Table 6. Forbidden gap of some solids
Material	E_g (eV)
Ca2SnO4	5.05
Bi0.5Na0.5TiO3	3.3
CeO2	3.2
Si3(BiO3)4	4.35
Ba2LaBiO6	1.6
Tm2O3	5.4